| Material | $E_g$ (eV) |
|---|---|
| In2Te3 | 1.0 |
| Zn2In2O5 | 2.9 |
| ZnIn2S4 (hexagonal) | 2.29 |
| CsIn0.33W1.67O6 | 3.5 |
| CePd2In | 0 |
| InGaS3 | 2.73 |
| Ba3ScInO5Cu2S2 | 2.41 |
| In0.99Ga0.01As | 0.41 |
| Ag2In2SiSe6 | 1.68 |
| InAs0.66P0.34 | 0.7 |